E_g(Bi6Fe2Ti3O18) = 2.5 eV.

For Cs2Sn0.5Ti0.5Br6, E_g = 1.82 eV.

Ti(SnO2)2 is characterized by a band gap of 1.5 eV.

Ti2InC has a band gap of 0 eV. It is a metal.